{"formula": "PdCoO2 (R-3m, in the basal plane)", "source": "experimental", "plasma energy [eV]": 4.13}
{"formula": "MgB2 (P6/mmm, in the basal plane, 295 K)", "source": "experimental", "plasma energy [eV]": 6.3}